Measured properties

In the laboratory, BaGe8As10 (Cmce) shows a unit cell of a = 14.58 Å, b = 10.716 Å, c = 11.552 Å.
In the laboratory, CsNi2Se2 (I4/mmm) shows a unit cell of a = 3.988 Å, c = 14.419 Å.
According to lab measurements, Cu4Si4Pb4C4ClO28 (I4/m) has a unit cell of a = 14.234 Å, c = 6.103 Å, 13.74 Å³ per atom.
In the laboratory, V3H8N2O8 (P4bm) shows a unit cell of a = 8.891 Å, c = 5.582 Å, 10.51 Å³ per atom.
In the laboratory, CaPH5O6 (Cc, 275 K) shows a unit cell of 9.45 Å³ per atom.
In the laboratory, CaO (Fm-3m, powder) shows a unit cell of a = 4.81 Å.
According to lab measurements, C3H7O2N (P212121, 123 K) has a unit cell of a = 5.788 Å, b = 5.953 Å, c = 12.277 Å, 8.14 Å³ per atom.
According to lab measurements, Ni(HO)2 (P-3m1, powder) has a unit cell of a = 3.117 Å, c = 4.595 Å.